Experimental results

compound & method & band gap [eV] \\
\hline
P (Cmce, black phosphorus (orthorhombic layered), photoluminescence, 2 K) & experiment & 0.29 \\
GaAs (F-43m, photoluminescence peak, 296 K) & experiment & 1.42 \\